| Crystal | Band gap (eV) |
|---|---|
| In1.6Ga0.4HgSe4 | 1.69 |
| Zn4In2S7 | 2.79 |